Energy gap
- OsP4: 0.4 eV
- TlSbP2S6: 2.34 eV
- ScV0.5P0.5O4: 3.46 eV
- Mg3P2: 1.6 eV
- SiP: 1.71 eV
- Ni3(PO4)2: 4.74 eV